How wide is the energy gap in Cs3Sb1.86Bi0.14Cl9? It's approximately 2.88 eV.

CsGdZnS3 has a 3.7 eV energy gap.

CsZnErSe3 possesses an energy gap of approximately 2.63 eV.

What is the energy gap of CsSnBr0.99Cl2.01? It is about 2.42 eV.

It takes 2.79 eV to lift an electron across the energy gap of CsPbBr0.6Cl2.4.

It takes 5.6 eV to lift an electron across the energy gap of caesium hafnium chloride (Cs2HfCl6).